Na2Ga2SiS6 is a wide-gap material whose band gap is around 3.93 eV.

The conduction band of NaAu(IO3)4 lies about 2.6 eV above its valence band.